The band gap is 1.87 eV for Ag₂PbSiS₄, 0 eV for Ag, 0 eV for AgIn₂, 0 eV for Nb₃Ag, 0.28 eV for AgPbBiTe₃ and 2.2 eV for Al₂Ag₂Bi₂S₃Cl₈.